With a band gap of 2.56 eV, Rb2Sn4S9 is a semiconductor. The valence and conduction bands of HgSb4S8 are separated by 1.68 eV. It takes 4.2 eV to lift an electron across the band gap of CdAl2S4. Na8Eu2(Ge2S6)2 is a semiconductor with a band gap of about 2.15 eV. Another example is RuAsS, with a band gap of 1.2 eV. MgAl2S4 has a wider band gap (4.14 eV) than LaTmS3 (1.6 eV). The band gap of FeTa3S6 is 0 eV, as it is metallic. Another example is Cs2InP2S7, with a band gap of around 3.24 eV. EuErCuS3 (E_g = 1.93 eV) is a semiconductor.